The band-gap energy is 1.85 eV for KHgSbSe3, 0.55 eV for In0.14Ga0.86Sb, 1.1 eV for Na3Sb, 0.07 eV for Ce3Sb4Au3, 2.4 eV for AgSbO3 (ilmenite) and 0.23 eV for Ga0.2In0.8Sb.